dihydrogen monoxide (H2O)
Energy gap: 7.4 eV

GdAG (Gd3Al5O12)
Energy gap: 5.87 eV

silver aluminate
Energy gap: 2.95 eV

GdV2BiO8
Energy gap: 2.6 eV